| Crystal | Forbidden gap (eV) |
|---|---|
| U₂Co₃Si₅ | 0 |
| UAl₂Si₂ | 0 |
| UPd₂Ga | 0 |
| Cu₃O₄V | 1.17 |